Experimental results

compound	value (measured) [g/cm3]
BeO (P63mc, powder, 2373 K): X-ray density of tetragonal P42/mnm (beta) BeO at 2100 °C, after the transition from wurtzite	2.69
Al2SiO5 (P-1): Zero-pressure density of kyanite III, the monoclinic high-pressure form of Al2SiO5 recovered from above about 17 GPa; it is denser than ordinary triclinic P-1 kyanite, which has 3.666 g/cm3	3.982